| Crystal | $E_g$ (eV) |
|---|---|
| In1.2Ga0.8HgSe4 | 1.79 |
| strontium selenide (SrSe) | 3.81 |
| Lu2EuSe4 | 1.7 |
| Tl2SnSe3 | 1.3 |